The bandgap is 1.85 eV for EuH₂, 2.32 eV for Cu₂EuGeS₄, 4.3 eV for Eu₂O₃, 2.35 eV for Eu₂ZnGe₂S₆O, 1.88 eV for KEuPSe₄ and 1.8 eV for EuSe.